Experimental results

## PrCrO3 (Pnma, powder, orthorhombic perovskite, 4.2 K)
Measured results
magnetic order: antiferromagnetic

## SmSbTe (P4/nmm, tetragonal PbFCl-type (ZrSiS family))
Measured results
magnetic order: antiferromagnetic

## Tm2Fe3Si5 (P4/mnc, tetragonal Sc2Fe3Si5-type)
Measured results
magnetic order: antiferromagnetic

## Ge5Ir3Tb2 (Ibam, down to 1.8 K, by magnetic susceptibility, on a polycrystal)
Measured results
magnetic order: antiferromagnetic

## CrI3 (R-3, rhombohedral layered)
Measured results
magnetic order: ferromagnetic

## UFe4P12 (Im-3, of the U moments, at 2.8 K, by neutron diffraction, on a single crystal, for U)
Measured results
magnetic order: ferromagnetic

## Ba2NiMoO6 (Fm-3m, of the Ni moments, k = (1/2, 1/2, 1/2), by neutron diffraction, on a powder, at low temperature, for Ni)
Measured results
magnetic order: antiferromagnetic

## Ce2RuZn4 (P4/nmm, of the Ce moments, with only one of two Ce sites magnetic, down to about 0.08 K, by specific heat and magnetic susceptibility, on a polycrystal, for Ce)
Measured results
magnetic order: antiferromagnetic

## CsFe2Se3 (Cmcm, in stripes, ferromagnetic along rungs and antiferromagnetic along legs, at low temperature)
Measured results
magnetic order: antiferromagnetic

## KRu4O8 (I4/m, a Pauli paramagnet)
Measured results
magnetic order: none

## Mn2CoGa (F-43m, with the two Mn sublattices opposed, by neutron diffraction)
Measured results
magnetic order: ferrimagnetic

## CoSnU (P-62m, of the U moments, for U)
Measured results
magnetic order: ferromagnetic